Measured properties

compound	unit cell (experimental)
Cu2PHO5 (Pnnm)	a = 8.062 Å, b = 8.384 Å, c = 5.881 Å, 11.04 Å³ per atom
KYbSiS4 (P21, 298 K)	a = 6.316 Å, b = 6.557 Å, c = 8.571 Å
Rb2CoCl4 (Pnma)	a = 9.272 Å, b = 7.283 Å, c = 12.723 Å, 30.68 Å³ per atom
SrAg (Pnma)	a = 16.558 Å, b = 4.788 Å, c = 6.385 Å, 31.64 Å³ per atom
CeCuSn (P63/mmc)	a = 4.583 Å, c = 7.865 Å, 23.84 Å³ per atom
C2H2O2Br (P21/c, 173 K)	13.29 Å³ per atom
BaGe3Pt (I4mm, 293 K)	a = 4.564 Å, c = 10.234 Å, 21.31 Å³ per atom
C4H4ClNO (P-1, 293 K)	11.37 Å³ per atom
FePdSb6 (Im-3)	a = 9.206 Å
RbLuS2 (R-3m)	a = 3.991 Å
CsFeF3 (P63/mmc)	a = 6.164 Å, c = 14.87 Å, 16.31 Å³ per atom
Cu2O (Pn-3m)	a = 4.252 Å, 12.81 Å³ per atom
EuMnBi2 (I4/mmm, powder, tetragonal layered, 300 K)	a = 4.542 Å
GdGeAu (P63mc, 295 K)	a = 4.428 Å, c = 7.418 Å
Li (Im-3m, 293 K)	a = 3.509 Å, 21.61 Å³ per atom
SiPt3 (Pm-3m, nanostructure)	a = 3.88 Å
ZrO2 (P21/c)	a = 5.148 Å, b = 5.203 Å, c = 5.316 Å
Ce0.9Zr0.1O2 (Fm-3m)	a = 5.388 Å
Y5Bi3 (Pnma)	a = 8.19 Å, b = 9.42 Å, c = 11.975 Å, 28.87 Å³ per atom
InS (Pnnm, orthorhombic, 275 K)	a = 4.451 Å, b = 10.65 Å, c = 3.946 Å
In0.38Sn0.62Te (Fm-3m)	a = 6.281 Å
CsNaTiO3 (Cmcm, powder)	c = 5.634 Å
C13H10BrN5O8 (P1, 173 K)	11.13 Å³ per atom
CuH10C4S2IN2 (P-1, 296 K)	12.75 Å³ per atom
TmAgSn (P63mc)	a = 4.654 Å, c = 7.266 Å
C (Fd-3m, 303 K)	a = 3.567 Å, 5.67 Å³ per atom
CsPbBr3 (Pnma, powder)	b = 11.757 Å
MoSSe (P3m1, film, 1 layer, 13 K)	a = 3.25 Å
DyWClO4 (C2/m)	a = 10.252 Å
Bi2Pd(SeO3)4 (P21/c, 293 K)	a = 10.721 Å, b = 7.165 Å, c = 8.112 Å
Mo2FeB2 (P4/mbm, powder)	a = 5.782 Å, c = 3.148 Å
B4PbO7 (Pmn21, 293 K)	a = 10.86 Å, b = 4.463 Å, c = 4.251 Å, 8.58 Å³ per atom